Laboratory data

By experiment, one obtains for CdSO4 (Pmn21, powder) a formation enthalpy of -933.2 kJ/mol.
Measurements on In3Pd2 (P-3m1, powder, 320 K) yield a formation enthalpy of -276.1 kJ/mol.
By experiment, one obtains for Zn4Si2H4O10 (Imm2, 298.15 K) a formation enthalpy of -3865 kJ/mol.
Measurements on AgTl3Te2 (P21/c, 298 K) yield a formation enthalpy of -149.1 kJ/mol.
By experiment, one obtains for IrGa3 (P42/mnm, 298 K) a formation enthalpy of -165 kJ/mol.
By experiment, one obtains for C2H6O2S (Cmcm) a formation enthalpy of -449.8 kJ/mol.
Measurements on FeCr2O4 (Fd-3m) yield a formation enthalpy of -1440 kJ/mol.
By experiment, one obtains for Eu3O4 (Pnma, give or take 0.022, at 298 K, from vapour pressures by Knudsen effusion) a formation enthalpy of -2270 kJ/mol.
By experiment, one obtains for CuAu (P4/mmm, 320 K) a formation enthalpy of -17.99 kJ/mol.
By experiment, one obtains for PdO (P42/mmc, 298 K) a formation enthalpy of -116 kJ/mol.
By experiment, one obtains for EuF2 (Fm-3m, 298 K) a formation enthalpy of -1188 kJ/mol.
By experiment, one obtains for AuSe (C2/m, powder, 298.15 K) a formation enthalpy of -8.361 kJ/mol.